formula, source, value [Mg atoms per Cu site]
"CuGeO3 (Pmma): Critical fraction x of Cu replaced by Mg in Cu1-xMgxGeO3 above which the spin-Peierls lattice dimerization vanishes in the low-temperature limit, leaving an antiferromagnet on the undimerized lattice", lab-measured, 0.027